What is the bandgap of Ge5Ir3La2? It has none, as it is a metal. Tl4GeS4 (E_g = 2.1 eV) is a semiconductor.